- Si3N4 (Fd-3m, powder): Acute N-Si-N bond angle in the SiN6 octahedron of spinel Si3N4 during room-temperature compression (hydrostatic up to 20 GPa): it shows no trend with pressure and scatters by 0.15 degrees about this value: value (measured) 86.58 degrees
- CoSO4 (Cmcm, powder): Angle between the ordered Co spins and the b axis in the non-collinear antiferromagnetic state of Cmcm CoSO4 (±2°): the order is antiferromagnetic within each (001) sheet of Co, and the spin axis is turned alternately clockwise and anticlockwise from b in successive sheets along c: value (measured) 25 degrees
- KTlO (C2/m): Monoclinic angle β of the C2/m cell with all K replaced by Cs (isotypic CsTlO, x = 1), down from 106.3° in KTlO: value (measured) 103.1 degrees
- LiNiO2 (R-3m, powder, 100 K): Interlayer shear angle delta of the Jahn-Teller-distorted C2/m phase of LiNiO2 at 100 K, raised from exactly 90 degrees in undistorted R-3m: value (measured) 90.548 degrees